Some typical values of the band gap are 2.16 eV for Sr2ZnCu2(SeO)2 and 0 eV for YMg2Cu9.